Table 3. Band gap of some solids
Material	E_g (eV)
Na₃CuSnSe₄	2.07
Cu₂OSeO₃	2.5